Table 1. Bandgap of some solids
Material	$E_g$ (eV)
SrNi2Ge2	0
ZrNiSn	0.46
CsNiI3	1.47
UNi2In	0
NiNb2O6	2.2
NiSc2	0
Ni(HO)2	3.5
Ta2NiS5	0.27
La2NiGe3	0
NiZr	0